The band gap of Sr0.95Ti0.995Cu0.005O3 is 3.3 eV. Ba2ZrTiO6 is a wide-gap material whose band gap is 3.3 eV.